CeFe4P12 has a bandgap of 0.13 eV.

Another example is GeFe2O4, with a bandgap of 2.3 eV.

FeNb2O6 is characterized by a bandgap of approximately 2.08 eV.

PtFe is a metal (E_g = 0 eV).